| Material | Energy gap (eV) |
|---|---|
| Sr4V2(Se2O7)3 | 2.66 |
| Sc2O3 | 6.0 |
| BiOIO3 | 3.2 |
| GaTaO4 | 4.61 |
| K3Li2Nb5O15 | 3.2 |
| CsVO3 | 3.1 |